| Crystal | Band gap (eV) |
|---|---|
| Cu6Ge6O24H12 | 3.76 |
| zinc manganese oxide (ZnMn2O4) | 1.7 |
| Ba3Sc0.5In1.5O5Cu2S2 | 2.09 |
| beryllium silicate (Be2SiO4) | 8.5 |